BaAl2B2O7 is an insulator with a bandgap of approximately 6.19 eV.

The bandgap of B4Rh4Tm is 0 eV, as it is metallic.